It takes approximately 3.65 eV to lift an electron across the bandgap of Gd3WO6Cl3.

LaOI is known to have a bandgap of 4.82 eV.

The valence and conduction bands of Dy2O3 are separated by around 5.0 eV.

The bandgap of CaIrO3 is about 0.34 eV.

The valence and conduction bands of Si3(BiO3)4 are separated by 4.35 eV.

For ErMnO3, the bandgap is about 1.6 eV.